Some typical values of the band gap are 4.31 eV for Sr2ZnGe2O7, 3.5 eV for CsMg0.25W1.75O6, 2.9 eV for Gd2InSbO7 and 1.93 eV for SrBi2O6.